Mn3Sn has no band gap: it is a metal.

Take the band gap of Ba2MnO2Ag1.86Se2 to be 1.18 eV.

What is the band gap of Mn2Al3? It has none, as it is a metal.

Mn2Au is a metal (Eg = 0 eV).